The energy gap of YbC₆ is 0 eV, as it is metallic. YbNiSn has an energy gap of 0 eV. It is a metal. YbNi₂B₂C is metallic, so its energy gap is 0 eV. YbMnO₃ has an energy gap of about 1.35 eV.